Indium(III) arsenide (InAs)'s bandgap is around 0.36 eV. Na2In2SiS6 has a 3.27 eV bandgap. The bandgap in CuInS0.4Se1.6 amounts to approximately 0.99 eV. The accepted value for the bandgap of zinc indium telluride is 1.4 eV. With a bandgap of 2.0 eV, indium sulphide (In2S3) is a semiconductor. PrAg2In has no bandgap: it is a metal. Another example is Gd2InSbO7, with a bandgap of 2.9 eV. For CuIn5Se8, Eg = 1.32 eV. For yttrium indium oxide, Eg = 3.8 eV. Ga0.4In1.6Se3 is characterized by a bandgap of 2.04 eV.